The band gap is 5.6 eV for lanthanum aluminate, 0 eV for Zr₄Al₃, 0 eV for AuAl and 7.08 eV for gadolinium orthoaluminate (GdAlO₃).